Band gap
- SnBi2S4: 0.54 eV
- GdFe2BiO6: 1.8 eV
- Bi2O3 (α): 2.85 eV
- Ge3Bi2Te6: 0.24 eV
- Bi0.6Dy0.4VO4: 2.62 eV
- Bi0.6Sb1.4Te3: 0.18 eV